How wide is the band gap in NaSb? It's approximately 0.82 eV. The band gap of La₂CuSbS₅ is around 2.06 eV. What is the band gap of tantalum diantimonide (TaSb₂)? It has none, as it is a metal. SbI₃(S₈)₃ exhibits a band gap of around 2.52 eV. For Tb₄GaSbS₉, the band gap is 2.44 eV. The band gap of Sn2SbS1.5Se0.5I3 is about 1.55 eV. $E_g$(Bi₃SbO₇) = 2.71 eV. The band gap of Na₂KSb is 1.0 eV. It takes 1.1 eV to lift an electron across the band gap of trisodium antimonide (Na₃Sb). Ca₃AlSb₃ is a semiconductor. Its band gap is around 0.65 eV.